Bandgap
- Gd₂Ti₂S₂O₅: 1.88 eV
- Gd₄GaSbS₉: 2.41 eV